| composition | value [1/GPa], experimental |
|---|---|
| ZnO (P63mc): Hydrostatic pressure derivative d(eps_inf)/dP of the high-frequency (electronic) dielectric constant of wurtzite ZnO, from the refractive index at optical frequencies measured up to 0.7 GPa; negative means it falls under compression | -0.014 |